| Material | E_g (eV) |
|---|---|
| MgF2 | 12.2 |
| BaCuSF | 3.2 |
| BaF2 | 10.59 |
| LaSeF (P4/nmm) | 2.2 |
| ZnF2 | 7.0 |
| K2Pb3C3O9F2 | 4.32 |
| Ba2InO3F | 4.28 |
| Ba2SnS3F2 | 3.21 |
| PrSF | 2.6 |
| LaSF | 2.8 |